Take the bandgap of BeGeN2 to be approximately 4.9 eV.

The conduction band of Cu2.03Zn1.04Ge0.66Si0.31Se4 lies around 1.47 eV above its valence band.

The bandgap in RbSmGeSe4 amounts to around 2.2 eV.

It takes approximately 1.71 eV to lift an electron across the bandgap of Tl2CdGeSe4.

Fe2GeS4 is a semiconductor whose bandgap is about 1.36 eV.

The bandgap of Nb5Ge3 is 0 eV, as it is metallic.